EuCu2SnSe4 has a wider forbidden gap (1.55 eV) than CuBi(PSe3)2 (1.2 eV).

With a forbidden gap of around 1.31 eV, Cu2.09Zn1.06Ge0.95Se4 is a semiconductor.

BiCu is metallic, so its forbidden gap is 0 eV.

It takes 1.5 eV to lift an electron across the forbidden gap of CaCuO2.

Cu2SrGeS4 is known to have a forbidden gap of 2.8 eV.